Reported measurements

| formula | unit cell, measured |
|---|---|
| NdAl7Au3 (R-3c) | a = 8.089 Å, c = 21.044 Å, 18.07 Å³ per atom |
| MgTi2(PO5)2 (P21/c, powder) | a = 7.367 Å, b = 7.385 Å, c = 7.373 Å |
| Al2CdTe4 (I-4, powder) | a = 6.01 Å, c = 12.21 Å |
| Cs(MnP)2 (I4/mmm, powder, 298 K) | a = 4.095 Å, c = 14.204 Å |
| CsTl0.89Cl3 (I4/m) | a = 17.249 Å, c = 11.1 Å |
| NiH2SO5 (C2/c) | 9.53 Å³ per atom |
| KNbSi2O7 (P4bm) | a = 8.74 Å, c = 8.136 Å, 14.13 Å³ per atom |
| GeV4S8 (F-43m, 300 K) | a = 9.655 Å |